{"formula": "MoOCl2 (C2/m, monoclinic NbOCl2-type layered)", "source": "experimental", "unit cell": "a = 12.721 Å, b = 3.755 Å, c = 6.524 Å"}
{"formula": "TiNbAlC (P63/mmc)", "source": "experimental", "unit cell": "a = 3.077 Å, c = 13.79 Å"}